Some typical values of the energy gap are 1.39 eV for ReSeS, 0 eV for W3Re, 0 eV for Re24Ti5, 0 eV for CaRh2, 0 eV for LuRh5 and 0 eV for Sc3Rh.